[experimental] MnCu2Sn (Fm-3m): Total saturation moment of Cu2MnSn in its ferromagnetic state (Mn spins parallel), per formula unit, which holds one Mn atom: value = 4.11 muB
[experimental] Co (P63/mmc, film, 10 K): Orbital moment per Co atom (±10%) at 10 K, magnetized along the film normal, in a close-packed Co/Pd multilayer with 4 planes of Co and 8 of Pd per period: value = 0.14 muB
[experimental] MnCo2Ge (Fm-3m, polycrystal, 110 K): Spin moment of a Ti atom in Co2MnGe with Ti in place of 60% of the Mn, at 110 K (negative means antiparallel to the Co and Mn moments; uncertainty 0.05 muB): value = -0.04 muB
[experimental] La(MnGe)2 (I4/mmm, 2 K): Approximate antiferromagnetic component (along c) of the canted ordered Mn moment at 2 K in LaMn1.5Fe0.5Ge2, with 25% of the Mn replaced by Fe: value = 2.7 muB
[experimental] CrAgSe2 (R3m, powder, 1.5 K): Ordered moment per Cr atom at 1.5 K in zero field, in the antiferromagnetic ground state (long-period in-plane cycloid, nearly ferromagnetic Cr planes stacked antiparallel along c, k = (0.037, 0.037, 3/2)): value = 2.53 muB
[experimental] Mn2P (P-62m, polycrystal): Size of the ordered moment per atom on the square-pyramidal Mn(2) site in antiferromagnetic Mn2P, along the a axis; two of every three Mn(2) atoms carry it and the third has none (± 0.03 muB): value = 0.84 muB
[experimental] Fe3Si (Fm-3m, film, 8 nm, 14 K): Effective spin moment per Fe atom (±0.10 muB), averaged over both Fe sites, in an 8 nm film of ferromagnetic D03 Fe3Si at 14 K and 1 T: value = 1.76 muB
[experimental] LiCoF4 (P21/c, powder, 2 K): Ordered magnetic moment per Co3+ ion (magnitude) in the collinear antiferromagnetic state at 2 K; magnetic cell 2a, b, c, with neighbouring Co spins antiparallel within each perovskite-like (100) layer and reversed on translation along a, moments roughly perpendicular to the layers: value = 3.62 muB
[experimental] Nb3CrS6 (P6322, 2 K): Saturation moment per Cr (one CrNb3S6 formula unit) at 2 K with the Cr spins forced parallel by a 2 kG field perpendicular to c: value = 2.7 muB
[experimental] V2O3 (R-3c): Ordered moment per V atom in the low-temperature antiferromagnetic state (monoclinically distorted), in which spins are parallel within monoclinic (010) layers, perpendicular to a hexagonal a axis, and reverse from one layer to the next: value = 1.2 muB
[experimental] CrAsRh (P-62m, powder, 3.5 K): Ordered moment per Cr atom at 3.5 K in the noncollinear antiferromagnetic state of CrRhAs (propagation vector (1/3,1/3,1/2), moments in the ab plane, adjacent kagome layers antiparallel), refined with all Cr moments constrained to equal size; uncertainty 0.04 muB: value = 2.21 muB
[experimental] CoPt (P4/mmm, powder): Ordered moment on each Co atom in ferromagnetic L1_0 CoPt (Co spins parallel), from a powder sample: value = 1.7 muB